For Tl₄SnSe₄, the forbidden gap is about 1.5 eV.

Take the forbidden gap of Sn0.97Ni0.03O2 to be 3.76 eV.

CeIrSn is metallic, so its forbidden gap is 0 eV.

SnS1.88Se0.12 has a 2.01 eV forbidden gap.